The gap of PdSc is 0 eV, as it is metallic.

PdGa5 is a metal, with no gap.

LaAl3Pd2 is a metal (E_g = 0 eV).

For Pd3P, the gap is zero.